Table 7. Band gap of some solids
Material	E_g (eV)
ScPdSi	0
calcium disilicide (CaSi2)	0
Na8Si46	0
dicalcium silicide	0.9
Ag2PbSiS4	1.87
Al2SiO5	9.4